Consider CeScO3, which has a band gap of 2.91 eV.

For CeErS3, the band gap is 1.3 eV.

Ce3Cl(SiS4)2 is a semiconductor with a band gap of 2.77 eV.

The band gap of Ce7Ni3 is 0 eV, as it is metallic.